Measured properties

Ag2Te3Mo3O16 (C2, 293 K) by measurement -> unit cell c = 7.398 Å
CsHgSbSe3 (Cmcm) by measurement -> unit cell a = 4.444 Å, b = 15.514 Å, c = 11.261 Å
C5H3NS5Cl2 (P-1, 298 K) by measurement -> unit cell 17.06 Å³ per atom
C7H5KO5S (P-1, 293 K) by measurement -> unit cell 11.54 Å³ per atom